Measured properties

composition, source, unit cell
NbP2S8 (P-4n2), experimental, "a = 12.048 Å, c = 7.207 Å, 23.78 Å³ per atom"
Gd0.9Ce0.1Ni3 (R-3m), experimental, "a = 4.992 Å, c = 24.576 Å"
"CrTa4S8 (P63/mmc, 293 K)", experimental, c = 12.039 Å
CaH2 (Pnma), experimental, "a = 5.925 Å, b = 3.581 Å, c = 6.776 Å, 11.98 Å³ per atom"
"CeP5O14 (Pmna, 293 K)", experimental, "a = 13.125 Å, b = 8.799 Å, c = 9.074 Å, 13.10 Å³ per atom"
K2NiMo2O8 (Cmce), experimental, "a = 8.469 Å, b = 19.035 Å, c = 10.84 Å, 16.80 Å³ per atom"
"Hf (P63/mmc, hcp (alpha), 300 K)", experimental, a = 3.197 Å
EuAg4Sb2 (R-3m), experimental, c = 24.689 Å
"C7H9Cl4Hg2NO (P-1, 150 K)", experimental, 13.79 Å³ per atom
MgH8SO8 (P21/c), experimental, 8.84 Å³ per atom
"FeBr2 (P-3m1, CdI2-type)", experimental, a = 3.776 Å
Rb5Au3O2 (Pbam), experimental, "a = 7.364 Å, b = 14.308 Å, c = 5.679 Å, 29.92 Å³ per atom"
"C5H8BrIN2OS (P-1, 293 K)", experimental, "a = 7.786 Å, b = 8.719 Å, c = 9.403 Å"
"H5CBrN (C2/m, 100 K)", experimental, 10.63 Å³ per atom
"Sb2Te3 (R-3m, powder, Bi2Te3-type rhombohedral, hexagonal setting, 300 K)", experimental, "a = 4.267 Å, c = 30.451 Å"
"Rb(In3Au2)2 (P-6m2, 293 K)", experimental, "a = 8.079 Å, c = 4.486 Å"